Table 9. Band gap of some solids
Material	E_g (eV)
Ca₂CdAs₂	1.0
CaCuO₂	1.5
calcium hexaboride	1.0
Sr₂CaMoO₆	2.7
CaHg₅	0
CaCd₂P₂	1.58
Ca₃GeO	0.8
CaIr₂	0
CaBi₂	0
calcium telluride	4.1